Table 6. Band gap of some solids
Material	E_g (eV)
Ga4B2O9	4.46
YbB6	0.3
TmNi2B2C	0
Mn2AlB2	0